Values from experiment

| composition | highest zone-centre phonon [cm⁻¹], measured |
|---|---|
| Bi2WO6 (Pca21, powder, orthorhombic Aurivillius, 300 K) | 816 |